EuAgSeF is known to have a band gap of 2.11 eV. NbSe3 is a metal ($E_g$ = 0 eV). Consider Cd0.56Mg0.44Se, which has a band gap of 2.7 eV. Y4Ti(SeO)4 has a band gap of around 0.32 eV. The valence and conduction bands of Cu2.07Zn1.06Ge0.86Si0.10Se4 are separated by 1.36 eV. Pb2Pd(SeO3)2Cl2 is a semiconductor whose band gap is around 1.96 eV. Nb3Se5Cl7 is known to have a band gap of about 1.49 eV. YSe is a metal ($E_g$ = 0 eV). The conduction band of Dy4Ti(SeO)4 lies about 0.31 eV above its valence band. For La3Se4, the band gap is zero.